It takes about 2.06 eV to lift an electron across the bandgap of samarium orthoferrite. Sm2Mn3Sb4S12 is a semiconductor. Its bandgap is 1.5 eV. CuSm3GeS7 is known to have a bandgap of 2.29 eV. Sm(FeGe)2 is a metal (Eg = 0 eV). Consider samarium dititanate (Sm2Ti2O7), which has a bandgap of 3.5 eV. Another example is samaria (Sm2O3), with a bandgap of about 5.0 eV.